The conduction band of C26H16 lies about 1.4 eV above its valence band.

Trichromium dicarbide (Cr3C2) is a metal, with no forbidden gap.

YbC6 is a metallic conductor, and has no forbidden gap.

Nb6C5 is a metal (E_g = 0 eV).

LaPd2B2C is a metallic conductor, and has no forbidden gap.

What is the forbidden gap of niobium germanium carbide (Nb2GeC)? It has none, as it is a metal.

Take the forbidden gap of C (diamond) to be about 5.47 eV.

With a forbidden gap of about 4.4 eV, lead carbonate is a wide-gap material.

C28H20F4N6 is a semiconductor whose forbidden gap is 0.81 eV.

Take the forbidden gap of manganese carbodiimide (MnCN2) to be around 3.4 eV.